It takes around 0.78 eV to lift an electron across the band gap of SnZr0.58Ti0.42Se3.

The accepted value for the band gap of zirconium diiodide is about 0.1 eV.